| composition | refractive index, measured |
|---|---|
| Bi2Ga4O9 (Pbam, at 580 nm, least principal value) | 2.089 |
| SiC (P63mc, 4-layer polytype, at 589.3 nm, along c, 300 K) | 2.7119 |
| Cs2CoCl4 (Pnma, powder, at 589 nm, middle principal value) | 1.585 |
| In2O3 (Ia-3, at 643.8 nm) | 2.0778 |
| LiCl (Fm-3m, at 589 nm) | 1.663 |
| CuH4Pb2(ClO2)2 (P4mm, at 589 nm, in the basal plane) | 1.98 |
| Ge3N4 (Fd-3m) | 2.4 |
| PbCO3 (Pnma, along c) | 2.074 |
| ZnGeP2 (I-42d, at 800 nm, in the basal plane) | 3.3357 |
| MoPbO4 (I41/a, at 632.8 nm, in the basal plane) | 2.386 |
| CsBr (Pm-3m, powder, at 589 nm) | 1.703 |
| Zn0.95Fe0.05Al2O4 (Fd-3m, doped, at 589.3 nm, gahnite) | 1.7995 |
| CdSe (P63mc, film) | 2.45 |
| Na2CO3 (C2/m, at 589 nm, greatest principal value) | 1.543 |
| PbZr0.4Ti0.6O3 (P4mm, film, at 800 nm) | 2.5 |
| Al0.144Ga0.856N (P63mc, film, at 1064 nm, along c) | 2.3 |